The band gap in Ge(SeO₃)₂ amounts to 5.27 eV.

For Zn0.97Cd0.03Se, the band gap is 2.66 eV.

What is the band gap of Re₆Se₈Cl₂? It is 1.58 eV.

With a band gap of 1.7 eV, Ga2.25As0.75Se2.25 is a semiconductor.

Consider SrZnSiSe₄, which has a band gap of around 1.93 eV.

The valence and conduction bands of AgBi(PSe₃)₂ are separated by 1.4 eV.